{"formula": "La3Ni2O7 (Cmcm, powder, bilayer Ruddlesden-Popper, 300 K): orthorhombic Fmmm to tetragonal I4/mmm (above this pressure)", "source": "experimental", "value [GPa]": 40}
{"formula": "BeO (P63mc): Pressure at which a new high-pressure phase first appears when wurtzite BeO is statically compressed (no transition seen up to 126 GPa)", "source": "experimental", "value [GPa]": 137}
{"formula": "ZrO2 (P42/nmc, nanostructure): pressure at which the continuous change from tetragonal to cubic fluorite appears complete, at room temperature", "source": "experimental", "value [GPa]": 30}
{"formula": "LaTe (Fm-3m): Volume response of rock-salt LaTe to hydrostatic pressure, as the bulk modulus B = -V dP/dV (positive: the cell shrinks as pressure rises); experimental value quoted from Benedict's 1995 review", "source": "experimental", "value [GPa]": 55}
{"formula": "SiC (F-43m): Pressure at which zinc-blende (3C) SiC transforms to the rocksalt structure on compression without heating (forward transition, given as this pressure or higher)", "source": "experimental", "value [GPa]": 100}
{"formula": "Fe (Im-3m, polycrystal): Pressure by which the room-temperature ferromagnetic signal of iron has fallen to zero as bcc transforms to hcp on compression; the fall begins at 13.5 GPa, and the hcp phase is not ferromagnetic", "source": "experimental", "value [GPa]": 15.7}
{"formula": "P (R-3m, A7 rhombohedral, 300 K): A7 to pseudo simple-cubic, on compression", "source": "experimental", "value [GPa]": 10.5}
{"formula": "Te2Pd (P-3m1): Pressure above which the interatomic distances change abruptly at room temperature, with no discontinuity in the volume", "source": "experimental", "value [GPa]": 15.7}